Some typical values of the band gap are 4.4 eV for lithium aluminum nitride (Li3AlN2), 6.2 eV for aluminum nitride (AlN), 3.1 eV for aluminium selenide (Al2Se3) and 3.72 eV for aluminium hydride.